Take the band gap of ThSO to be 2.22 eV. The conduction band of iron orthoniobate (FeNbO4) lies around 2.05 eV above its valence band. Eg(holmium chromite) = 3.29 eV. For Gd2TiZnO6, Eg = 3.8 eV. Calcium orthovanadate has a 3.55 eV band gap. Gd4O4Se3 has a band gap of around 1.46 eV.